In1.2Ga0.8HgSe4 is a semiconductor whose energy gap is approximately 1.79 eV.

Consider Ga0.2In0.8P, which has an energy gap of about 1.54 eV.

For Zn0.12Mn0.88Ga2Se4, Eg = 2.65 eV.

Consider In₃GaAs₄, which has an energy gap of around 0.57 eV.

In0.4Ga1.6HgSe4 is a semiconductor with an energy gap of around 1.99 eV.

KGaSnS₄ has an energy gap of about 2.1 eV.